NiSc₂ has no gap: it is a metal. YNi₂B₂C has no gap: it is a metal. ThNi₂B₂C is metallic, so its gap is 0 eV. The accepted value for the gap of Sr₂NiTeO₆ is 3.71 eV.